Table 2. Bandgap of some solids
Material	$E_g$ (eV)
Pr₄Se₃O₄	1.87
Ba₂V₂O₇	3.09
Gd₃Sc₂Ga₃O₁₂	6.4
Ga(IO₃)₃	3.94
Sm₂O₃	5.0
LiBiO₃	1.63